The bandgap is 3.5 eV for CsZn0.25W1.75O6, 0.1 eV for NaOsO3, 4.0 eV for strontium pyroantimonate (Sr2Sb2O7) and 4.2 eV for caesium iodate.